KSnSb
Band gap: 0.54 eV

V₃Sb
Band gap: 0 eV